What is the band gap of NaSnAsS4? It is about 2.17 eV.

For NaRhO2, the band gap is around 1.8 eV.

NaAsSe2 exhibits a band gap of 1.87 eV.

NaInSnS4 has a band gap of 2.4 eV.